Laboratory data

Q: What electronic permittivity has been measured for GeTe (R3m, film, rhombohedral)?
A: 32.

Q: What electronic permittivity has been measured for CuInSe2 (I-42d, in the basal plane)?
A: 6.9.

Task: give the experimental result for CuAlSe2 (I-42d, in the basal plane).
Answer: electronic permittivity 6

Task: give the experimental result for TiO2 (I41/amd, along c).
Answer: electronic permittivity 5.4

Q: What electronic permittivity has been measured for ZnSe (F-43m)?
A: 6.2.

Q: What electronic permittivity has been measured for LiNbGeO5 (Pnma, along b)?
A: 4.8.

Q: What electronic permittivity has been measured for CsF (Fm-3m, 293 K)?
A: 2.2.

Q: What electronic permittivity has been measured for HgCr2S4 (Fd-3m, ceramic, normal cubic spinel, 300 K)?
A: 7.

Q: What electronic permittivity has been measured for NaV2O5 (Pmmn, along b, 300 K)?
A: 7.7.

Q: What electronic permittivity has been measured for BN (P63/mmc, hexagonal layered, along c)?
A: 3.

Task: give the experimental result for BiI3 (R-3, in the basal plane).
Answer: electronic permittivity 7.1

Q: What electronic permittivity has been measured for Sr2Cu(ClO)2 (I4/mmm, in the basal plane)?
A: 4.8.

Task: give the experimental result for YTiO3 (Pnma, along a, 25 K).
Answer: electronic permittivity 4

Q: What electronic permittivity has been measured for Al0.81In0.19N (P63mc, film, in the basal plane, 300 K)?
A: 4.7.

Task: give the experimental result for NiO (R-3m, 295 K).
Answer: electronic permittivity 5.2

Task: give the experimental result for CuO (C2/c, greatest principal value).
Answer: electronic permittivity 7.8